What is the band gap of UPt4Ir? It has none, as it is a metal.

$E_g$(cesium hexaiodoplatinate(IV) (Cs2PtI6)) = 1.3 eV.

Consider potassium iodoplatinate (K2PtI6), which has a band gap of 1.36 eV.

What is the band gap of Ba2Pt9B6? It has none, as it is a metal.

For GePt, the band gap is zero.

For UPt4Au, the band gap is zero.